| Material | Band gap (eV) |
|---|---|
| Cd0.277Hg0.723Te | 0.2 |
| Tl2HgGeSe4 | 1.28 |